| Crystal | Band gap (eV) |
|---|---|
| KBi3S5 | 1.26 |
| LiMgBi | 0.4 |
| PbBi2Te4 | 0.2 |
| Bi2OS2 | 0.99 |
| BiOIO3 | 3.2 |
| La4Bi3 | 0 |